How wide is the forbidden gap in CdSe0.4Te0.6? It's approximately 1.4 eV.

What is the forbidden gap of Cd₃In₂Te₆? It is 1.16 eV.

What is the forbidden gap of silver gallium telluride? It is 1.32 eV.

PbSe0.5Te0.5 exhibits a forbidden gap of about 0.3 eV.